Values from experiment

Q: What direction of the moments has been measured for CeCuGa3 (I4mm, at 1.7 K, by neutron diffraction, on a powder)?
A: along [110].